The accepted value for the band gap of Ca2.5Sr0.5Ti2O7 is 3.9 eV.

The valence and conduction bands of Bi4Cl3IO4 are separated by around 2.24 eV.

Ba2DySbO6 is a wide-gap material whose band gap is 4.52 eV.

It takes 2.09 eV to lift an electron across the band gap of ZnV2O6.

NaMnPO4 has a 5.18 eV band gap.

CuNb3O8 possesses a band gap of 1.3 eV.